| Material | $E_g$ (eV) |
|---|---|
| RhTeCl | 0.7 |
| RhP₂ | 1.0 |
| LaRh₃ | 0 |
| U₃Sb₄Rh₃ | 0 |